{"formula": "Fe (Im-3m, at 4.2 K, by magnetisation measurement)", "source": "measured", "spin stiffness [meV Å²]": 280}